The band gap is 2.06 eV in Cu3PS3Se, against 1.24 eV in Cu3AsS4.